LaSi₁₀ has a bandgap of 0 eV. It is a metal.

NiPtSi is metallic, so its bandgap is 0 eV.